Measured properties

[measured] Tl2In2SeS3 (C2/c, absorption edge from transmission and reflection): band gap = 2.16 eV